Laboratory data

In the laboratory, LiP2H7C2O6 (C2/c, 293 K) shows a unit cell of 9.78 Å³ per atom.
According to lab measurements, UN (Fm-3m) has a unit cell of a = 4.884 Å, 14.56 Å³ per atom.